[lab-measured] ZrFe2 (Fd-3m, polycrystal, 99.1% dense): longitudinal speed of sound = 5.674 km/s
[lab-measured] Al2(FeSi)3 (P-1, polycrystal, 98% dense): longitudinal speed of sound = 7.61 km/s